C4H9N5S (P-1, 173 K) | experimental | unit cell 9.44 Å³ per atom